Reported measurements

formula, source, unit cell
LaHSe (P63/mmc), measured, c = 8 Å